Experiments find that AlB2 (P6/mmm, powder) has a unit cell of a = 3.005 Å, c = 3.253 Å.

Experiments find that Sr5Co2N4 (P4/ncc, 295 K) has a unit cell of a = 8.673 Å, c = 12.443 Å, 21.27 Å³ per atom.

Experiment gives Ce2VFeO6 (Pnma) a unit cell of a = 5.567 Å, b = 7.815 Å, c = 5.52 Å.

Experiments find that Gd2Re3Si5 (P4/mnc) has a unit cell of a = 10.956 Å, c = 5.563 Å.

Experiments find that PH3O4 (P21/c, 295 K) has a unit cell of 9.77 Å³ per atom.

Experiment gives C36H22Br3N10 (P-1, 293 K) a unit cell of a = 7.238 Å.

Experiments find that Bi0.5Na0.5Ti0.7Zr0.3O3 (R3c, 295 K) has a unit cell of a = 5.579 Å, c = 13.663 Å.

Experiments find that C2H2O3N4 (P21/c, 200 K) has a unit cell of 10.33 Å³ per atom.

Experiments find that ZnC12I2N4 (P21, 95 K) has a unit cell of 21.53 Å³ per atom.

Experiments find that C10H8Br2N2Zn (C2/c, 273 K) has a unit cell of 13.32 Å³ per atom.

Experiment gives CaInRh (Pnma) a unit cell of a = 7.3 Å, b = 4.331 Å, c = 8.288 Å.

Experiment gives MnN (I4/mmm, powder) a unit cell of a = 3.009 Å.

Experiment gives Al0.175Ti0.275V0.275Nb0.275H0.81 (Im-3m, bcc hydride) a unit cell of a = 3.279 Å.

Experiment gives Na7CeW10ClO65 (Imm2) a unit cell of a = 11.504 Å, b = 15.245 Å, c = 17.647 Å, 18.42 Å³ per atom.

Experiment gives C8H5ClN2O6 (P-1, 93 K) a unit cell of a = 4.858 Å, b = 9.444 Å, c = 11.369 Å.

Experiments find that Fe0.34Pd0.66 (P4/mmm) has a unit cell of c = 3.78 Å.

Experiments find that K3EuSi3H2O10 (Pnma, 293 K) has a unit cell of a = 13.246 Å, b = 13.61 Å, c = 5.944 Å, 14.10 Å³ per atom.

Experiments find that ScOsGe (P-62m) has a unit cell of a = 6.928 Å.

Experiment gives C9H4F4O (P1, 120 K) a unit cell of 11.08 Å³ per atom.

Experiments find that BH2C3O2 (Pbca, 150 K) has a unit cell of a = 5.27 Å, b = 12.231 Å, c = 10.416 Å, 10.49 Å³ per atom.

Experiment gives CoTa2O6 (P42/mnm, powder) a unit cell of a = 4.736 Å, c = 9.171 Å.

Experiments find that Si5H8Cl4 (I-4, 150 K) has a unit cell of a = 9.182 Å, c = 7.035 Å, 17.44 Å³ per atom.

Experiment gives Tm5Co4Si14 (P21/c, 293 K) a unit cell of 15.85 Å³ per atom.

Experiment gives LiFeMoClO4 (P21/m) a unit cell of 15.05 Å³ per atom.